Table 6. Band gap of some solids
Material	$E_g$ (eV)
GaP	2.26
GaP0.8As0.2	2.2
CuGaS0.5Se1.5	1.87
Tl2InGaTe4	0.88
FeGa5U	0
Ga0.997B0.003Se	1.96
CuAl0.5Ga0.5O2	2.84
Ga1.2In0.8O3	3.82
GaNb4S8	0.13
CeGa2	0